Band gap
- HfRh: 0 eV
- CeRh₂: 0 eV
- LuRh₅: 0 eV
- CeRh₂Si₂: 0 eV
- RhW: 0 eV
- Sc₆RhTe₂: 0 eV
- RhSn₂: 0 eV
- Rh₂S₃: 0.8 eV
- RhZr₂: 0 eV
- AsRh: 0 eV